CsPb2Cl3.57Br1.43 is characterized by a bandgap of about 4.1 eV. Sodium bromide has a bandgap of around 7.5 eV. Bismuth selenide (Bi2Se3) is a narrow-gap material. Its bandgap is approximately 0.27 eV. KBiS2 (alloy) is known to have a bandgap of 1.23 eV. BiSbYO4Cl ($E_g$ = 2.35 eV) is a semiconductor. Take the bandgap of SiBiTe3 to be approximately 0.25 eV.